Measured properties

By experiment, one obtains for C7H13ClOPdS (P-1, 173 K) a unit cell of 9.9 Å³ per atom. Measurements on CuInSe2 (I-42d) yield a unit cell of a = 5.77 Å, c = 11.55 Å.